ZnSnP₁₄ ($E_g$ = 1.6 eV) is a semiconductor. Ag₇PbP₃S₁₂ ($E_g$ = 2.09 eV) is a semiconductor. P (black)'s band gap is about 0.3 eV. Another example is TlSbP₂S₆, with a band gap of 2.34 eV.